Table 2. Forbidden gap of some solids
Material	E_g (eV)
Bi₁₂TiO₂₀	3.1
Bi₂Te₂Se	0.3
Cs1.96K0.04AgBiBr6	1.75
BiOBr0.875I0.125	2.0
BiSeBr	1.5
Cs3Bi2Br6.75Cl2.25	2.67
BaBi₄Ti₄O₁₅	3.3
KBiO₃	2.04
Cs3Bi1.2Sb0.8Br9	2.47
Ca6Sb0.94Bi1.06N2	1.1